For AgCrO2, E_g = 1.68 eV. It takes approximately 2.92 eV to lift an electron across the energy gap of KAg2PS4. ErAgGe is metallic, so its energy gap is 0 eV. Ag2CrO4 is a semiconductor. Its energy gap is 1.8 eV.